Values from experiment

When Ta (Im-3m, with the zero-point energy taken out) is measured, the cohesive energy is 8.11 eV per atom.
Researchers measured SrO (Fm-3m, with the zero-point motion left in, extrapolated to 0 K, from enthalpies of formation and atomisation) and found that its cohesive energy is 5.18 eV per atom.